Measured properties

Q: What thermal conductivity has been measured for Mg2Ge0.8Si0.2 (Fm-3m, 300 K)?
A: 4 W/(m K).

Task: give the experimental result for Ga2NiO4 (Fd-3m, 50 nm, 295 K).
Answer: thermal conductivity 9 W/(m K)

Q: What thermal conductivity has been measured for SmPO4 (P21/c, polycrystal, 323 K)?
A: 3.9 W/(m K).

Task: give the experimental result for Ba(BO2)2 (R3c, in the basal plane, 300 K).
Answer: thermal conductivity 1.2 W/(m K)

Q: What thermal conductivity has been measured for Fe3O4 (Fd-3m, 295 K)?
A: 5 W/(m K).

Q: What thermal conductivity has been measured for Y3Cu3Sb4 (I-43d, subtracted, 300 K)?
A: 3.8 W/(m K).

Q: What thermal conductivity has been measured for KLaTi2O6 (Pm-3m, 300 K)?
A: 2.4 W/(m K).

Task: give the experimental result for NaF (Fm-3m, 295 K).
Answer: thermal conductivity 19 W/(m K)

Q: What thermal conductivity has been measured for Se (P3121, in the basal plane, 300 K)?
A: 1.3 W/(m K).

Q: What thermal conductivity has been measured for SnSe2 (P-3m1, film, 190 nm, in the basal plane, 300 K)?
A: 6.5 W/(m K).

Q: What thermal conductivity has been measured for Nd0.01Yb0.99VO4 (I41/amd, along c, 295 K)?
A: 5.1 W/(m K).

Q: What thermal conductivity has been measured for MoSe2 (P63/mmc, in the basal plane, 295 K)?
A: 35 W/(m K).

Q: What thermal conductivity has been measured for LiOH (P4/nmm, 323 K)?
A: 2.5 W/(m K).

Task: give the experimental result for CoSbS (Pbca, polycrystal, 98% dense, 300 K).
Answer: thermal conductivity 7.9 W/(m K)

Q: What thermal conductivity has been measured for Pb0.3Sn0.7Te0.8Se0.2 (Fm-3m, subtracted, 295 K)?
A: 0.77 W/(m K).